LaOCuS
Bandgap: 3.1 eV

LaAg
Bandgap: 0 eV

dilanthanum tritelluride (La2Te3)
Bandgap: 1.4 eV

Co4La3Sn13
Bandgap: 0 eV

LaIr5
Bandgap: 0 eV

La5Cu6O4S7
Bandgap: 2.0 eV

La2MnNiO6
Bandgap: 1.4 eV

LaNi9Si4
Bandgap: 0 eV

lanthanum tristannide (LaSn3)
Bandgap: 0 eV

lanthanum disilicide (LaSi2)
Bandgap: 0 eV